Reported measurements

## H8C3SN6O4 (C2/c, 293 K)
Lab-measured results
unit cell: 8.96 Å³ per atom

## Tc (P63/mmc, 295 K)
Lab-measured results
unit cell: a = 2.741 Å, c = 4.399 Å

## TiPdGe (P-62m)
Lab-measured results
unit cell: a = 6.603 Å, c = 3.7 Å

## Ca2Ta2O7 (Fd-3m)
Lab-measured results
unit cell: a = 10.37 Å, 12.67 Å³ per atom

## BiCuSeO (P4/nmm, ceramic, tetragonal ZrCuSiAs type, 300 K)
Lab-measured results
unit cell: a = 3.927 Å, c = 8.928 Å

## Zn4B6SeO12 (I-43m, 240 K)
Lab-measured results
unit cell: a = 7.683 Å, 9.86 Å³ per atom

## Gd(BO2)3 (C2/c)
Lab-measured results
unit cell: b = 8.023 Å

## Ta2Tl4Se11 (P-1)
Lab-measured results
unit cell: 28.08 Å³ per atom

## Cu3Mo2H2O10 (P-1, 296 K)
Lab-measured results
unit cell: 12.19 Å³ per atom

## SrSi6N8 (Imm2)
Lab-measured results
unit cell: a = 7.855 Å, b = 9.26 Å, c = 4.801 Å

## TiNiSb (F-43m)
Lab-measured results
unit cell: a = 5.878 Å, 16.92 Å³ per atom

## Sr2TiZrO6 (I4/mcm)
Lab-measured results
unit cell: a = 5.671 Å, c = 8.023 Å